Li0.5Zn0.5Ge1.5Ga0.5N3 has a band gap of 3.27 eV.

For SnC2(SN)2, the band gap is about 3.37 eV.